Values from experiment

formula	nanoindentation hardness (experimental) [GPa]
Ta0.5Zr0.5C (Fm-3m, 93% dense)	39
B13N2 (R-3m, polycrystal, load 0.5 N)	36